The valence and conduction bands of AgLaSiS₄ (P21/c) are separated by 3.33 eV.

Ag₂GeTe₃ has a forbidden gap of about 0.25 eV.

AgBr0.75I0.25 is characterized by a forbidden gap of 2.45 eV.

Take the forbidden gap of AGGS (AgGaGeS₄) to be 2.8 eV.

The conduction band of Ag₂GeS₃ lies about 1.98 eV above its valence band.

UAgCu₄ is metallic, so its forbidden gap is 0 eV.

Li0.5Ag0.5GaSe2 exhibits a forbidden gap of around 2.2 eV.

It takes about 1.8 eV to lift an electron across the forbidden gap of silver orthothioantimonite.

How wide is the forbidden gap in AgInGeSe₄? It's around 1.58 eV.

Pb₁₀Ag₃Sb₁₁S₂₈ has a 1.39 eV forbidden gap.